Laboratory data

formula, source, transition pressure [GPa]
"CaMn2Bi2 (P-3m1, to a monoclinic P2₁/m structure, at room temperature, from the drop in resistivity, on a single crystal)", experimental, 2.35
"EuO (Fm-3m, roughly, to the CsCl type, complete by 59 GPa, by x-ray diffraction, on a polycrystal)", experimental, 44
"TiSe2 (P-3m1, roughly, to a cotunnite-type Pnma structure, at room temperature, by x-ray diffraction)", experimental, 15
"Eu2O3 (Ia-3, to a hexagonal structure, by x-ray diffraction, on a powder)", experimental, 5.3